Si₂Sb₂Te₅ exhibits a gap of 0.62 eV. The gap of Mg3Sb1.2Bi0.8 is 0.24 eV. Another example is KSb, with a gap of around 0.9 eV. RbV₃Sb₅ has no gap: it is a metal. Copper antimony diselenide possesses a gap of about 1.1 eV. La₂Sb is a metal (E_g = 0 eV). Another example is K₂CsSb, with a gap of 1.0 eV. Tantalum diantimonide (TaSb₂) is a metal (E_g = 0 eV). Ba₂FeSbS₅ is a semiconductor whose gap is about 0.95 eV. For YbOs₄Sb₁₂, the gap is zero.